The band gap is 2.28 eV for CuH₃C₄IN, 6.18 eV for CH₄N₂O, 0 eV for YRu₂B₂C, 0 eV for ThC, 2.45 eV for C₄H₄N₆O₅ and 0 eV for LaPt₂B₂C.